composition & method & bulk modulus [GPa] \\
\hline
Al1.08Pt2.92 (Pm-3m, 300 K) & experiment & 246 \\
MgWO4 (P2/c) & experiment & 144 \\
Ti2AlC (P63/mmc, 300 K) & experiment & 139.6 \\
TiH2 (I4/mmm, powder) & experiment & 146 \\
CaSnO3 (Pnma, powder) & experiment & 167.2 \\
Zn(CrSe2)2 (Fd-3m, powder, 300 K) & experiment & 74.2 \\
Y2O3 (Ia-3, nanostructure, C-type cubic bixbyite, 300 K) & experiment & 144 \\
Ca2SiO4 (P21/c, powder) & experiment & 103 \\